The valence and conduction bands of NdHfO2N are separated by 3.4 eV. LuN and Zn2NCl have bandgaps of 1.6 and 3.21 eV, respectively. Cu(NCS)2 has a bandgap of 1.3 eV.